Some typical values of the energy gap are 0 eV for Hg₅Tl₇, 0.78 eV for TlTaS₃, 2.5 eV for CsTl0.9Cl3, 3.2 eV for thallium monochloride, 2.1 eV for Tl₄GeS₄ and 2.2 eV for thallium indium sulfide (TlInS₂).